Measured properties

When SrPrCuSe3 (Pnma) is measured, the unit cell is a = 10.973 Å, b = 4.165 Å, c = 13.496 Å.
Researchers measured Ag2ZrF2(SeO3)2 (Cmce, 295 K) and found that its unit cell is c = 6.272 Å.